It takes around 1.18 eV to lift an electron across the forbidden gap of FeSi4P4.

FeVO4 is a semiconductor whose forbidden gap is 2.1 eV.

With a forbidden gap of approximately 1.99 eV, PrFeO3 is a semiconductor.

AlFe is a metallic conductor, and has no forbidden gap.

The forbidden gap in ZnFe2O4 amounts to 1.9 eV.

Hf3Fe(CuS4)2 is a narrow-gap material with a forbidden gap of 0.22 eV.